TiSiRu2 exhibits a gap of 0.24 eV. Si4P4Ru has a gap of 1.9 eV. The valence and conduction bands of ruthenium diarsenide (RuAs2) are separated by 0.8 eV. LuB2Ru3 is metallic, so its gap is 0 eV. Ruthenium ditelluride is a narrow-gap material with a gap of around 0.25 eV. CeRuSi3 has no gap: it is a metal.